| Material | Band gap (eV) |
|---|---|
| K2Au2SnS4 | 2.78 |
| K2ZnS2 | 3.9 |